BaYSi₄N₇ exhibits a gap of approximately 4.9 eV. Consider KYGeS₄, which has a gap of around 3.15 eV. YGa₅Co is metallic, so its gap is 0 eV. YTiO₃ (Eg = 1.0 eV) is a semiconductor.